Values from experiment

In the laboratory, CaC2 (I4/mmm, 298.15 K) shows a heat capacity of 62.7 J/(mol K).
According to lab measurements, Al(OH)3 (P21/c, 298.15 K) has a heat capacity of 93.1 J/(mol K).